manganese(II) pyrovanadate (Mn₂V₂O₇)
Energy gap: 1.75 eV

copper manganese tin selenide (Cu₂MnSnSe₄)
Energy gap: 0.88 eV